TaNi2Al is a metal ($E_g$ = 0 eV). Another example is NiS, with a band gap of about 0.15 eV. Cu0.9Ni0.1 has a band gap of 0 eV. It is a metal. BaNi2As2 is a metallic conductor, and has no band gap. What is the band gap of Cu2NiSnSe4? It is around 1.1 eV. The band gap of NiZr2 is 0 eV, as it is metallic.